For Y4GaSbS9, E_g = 2.06 eV. GaCuO2 (Pna21) possesses a bandgap of around 1.47 eV. EuGa2Te4 has a bandgap of 1.1 eV. Ga1.4In0.6O3 is known to have a bandgap of around 3.98 eV. MnGa4 is a metal, with no bandgap. With a bandgap of 3.08 eV, Er3GaS6 is a wide-gap material. Another example is GaP, with a bandgap of 2.26 eV. With a bandgap of 0.48 eV, In0.93Ga0.07As is a narrow-gap material. What is the bandgap of LaGaO3? It is around 4.4 eV. The accepted value for the bandgap of CuGaSnSe4 is approximately 1.42 eV.